UPt₂Si₂ is a metal (Eg = 0 eV). The band gap of U₃Ir is 0 eV, as it is metallic. For UPt₂, the band gap is zero. What is the band gap of UPt₂Ge₂? It has none, as it is a metal. What is the band gap of uranium rhodium germanium (URhGe)? It has none, as it is a metal. UPt₃ is a metal (Eg = 0 eV). FeGeU is a metal, with no band gap. UNi₂ has a band gap of 0 eV. It is a metal. For uranic oxide (UO₃), the band gap is 2.3 eV. U₂RhIn₈ is a metal, with no band gap.